B4Rh4Th has no energy gap: it is a metal. What is the energy gap of hafnium monoboride (HfB)? It has none, as it is a metal. Molybdenum borosilicide is a metal (E_g = 0 eV). CeIr2B2 is a metal (E_g = 0 eV).